{"formula": "InSb (F-43m, 300 K): Approximate decrease of the band gap of bulk InSb crystals per 1% of Sb atoms replaced by Bi, at 300 K; positive means the gap narrows", "source": "experimental", "value [meV per % Bi]": 30}